The band gap is 4.7 eV for BaLa2ZnO5, 1.6 eV for ZnSnP14, 3.7 eV for CsGdZnS3, 3.6 eV for Zn(OH)F, 1.99 eV for ZnCd2Se3, 3.23 eV for Zn2InGaO5, 3.25 eV for Na2ZnGe2S6, 4.9 eV for Zn3Pb3TeP2O14, 1.32 eV for Co0.6Zn0.4Fe2O4 and 0.4 eV for ZnSnSb2.